Gap
- CaCe2S4: 2.15 eV
- CaMnGe2O6: 3.44 eV
- CaFeSeO (Pnma): 1.83 eV
- calcium metatantalate (CaTa2O6): 4.0 eV
- CaAs3: 0.17 eV
- Cd3PCl3: 2.7 eV
- Zn0.33Cd0.67Se: 1.99 eV
- AgCdAsS3: 2.2 eV
- Cd3Se3O10: 4.39 eV
- copper cadmium tin sulfide: 1.38 eV